LiCu3TiSe4
Band gap: 1.86 eV

NaHfCuSe3
Band gap: 1.3 eV

YbMo6Se8
Band gap: 0 eV

CsInSe2
Band gap: 2.81 eV